Bandgap
- cerium mononitride: 0 eV
- KCuCe2S6: 1.8 eV
- Ce7Ni3: 0 eV
- cerium(III) telluride: 1.2 eV
- CeOs4P12: 0.3 eV
- cerium vanadate: 1.8 eV